Strontium monoxide is characterized by a gap of 5.8 eV.

Another example is SbNbO4, with a gap of approximately 3.1 eV.

Zinc hydroxide fluoride is known to have a gap of about 3.6 eV.

Cuprous oxide is a semiconductor with a gap of around 2.1 eV.

For Zn3Ta2O8, $E_g$ = 4.5 eV.

With a gap of about 4.77 eV, K2Cd(SeO3)2 is a wide-gap material.